formula	saturation moment per atom (experimental) [μB]
Mn2FeGa (I4/mmm, tetragonal Heusler (D0_22-type), 5 K)	0.1775
Pt0.4Au0.6MnSb (F-43m)	1.433
UCoGe (Pnma, orthorhombic TiNiSi-type)	0.01
MnSnTeO6 (P321, powder, chiral trigonal, MnSb2O6 type, 2.5 K)	0.5444
MgMn6Ge6 (P6/mmm, polycrystal, 5 K)	0.9385
PtMnSb (F-43m, half-Heusler, MgAgAs-type C1b, 2 K)	1.373
Sc2CoIr5B2 (P4/mbm, polycrystal)	0.12
UGe2 (Cmmm, 2 K)	0.47
Co0.75Fe1.25VGe (Im-3m, 100 K)	0.4148
SmMn2Ge1.8Si0.2 (I4/mmm, 1.5 K)	0.622
EuGd2O4 (Pnma, powder)	3
CoRuFeSi (F-43m, 5 K)	1.2
Co0.25Pt0.75 (Pm-3m)	0.61
CoNi (Fm-3m)	1.235
Cu(ReO4)2 (C2/m, powder, 2 K)	0.09091
Mn2.765Fe0.235O4 (I41/amd, 10 K)	0.1429